[experimental] CaCo2As2 (I4/mmm, in the basal plane, 300 K): plasma energy = 3.22 eV